The band gap of KAgTeS3 is approximately 2.4 eV. The valence and conduction bands of Na6CdS4 are separated by 2.92 eV. Sodium tetrathiostannate (Na4SnS4) is characterized by a band gap of 3.25 eV. Rb3Cu8S6 is a metal, with no band gap. Pb19As26S58 possesses a band gap of 1.59 eV. Another example is CuPb13Sb7S24, with a band gap of 1.44 eV.